| Compound | Bandgap (eV) |
|---|---|
| Sb2PbO6 | 3.54 |
| Nb3Sb | 0 |
| Mn(SbO2)2 | 2.65 |
| ZnSb | 0.56 |
| In0.14Ga0.86Sb | 0.55 |
| KHgSb | 0.2 |